Table 7. Gap of some solids
Material	E_g (eV)
Lu2Si2O7	7.15
CsMg0.25W1.75O6	3.5
Co(SbO3)2	1.82
LaCuOTe	2.31
V3O5	0.62
Nb2Sn2O7	2.3